How wide is the band gap in Nb2Sn2O7? It's around 2.3 eV.

How wide is the band gap in Ba0.5Sr0.5Nb2O6? It's about 3.4 eV.